Se (P3121, powder): Pressure at which compressed trigonal Se (P3121), after passing through an intermediate phase from 14 GPa, becomes the base-centred monoclinic phase Se-III (C2/m); the monoclinic phase is the one found above this pressure by measurement -> value 23 GPa
Gd (P63/mmc, dhcp to fcc, 300 K): dhcp to fcc by measurement -> value 25 GPa